ThNF (E_g = 3.0 eV) is a semiconductor.

The valence and conduction bands of Sr2F2Bi0.667S2 are separated by approximately 1.85 eV.

RbCaF₃ is an insulator with a gap of around 10.9 eV.

K₂SiF₆ has a gap of 9.6 eV.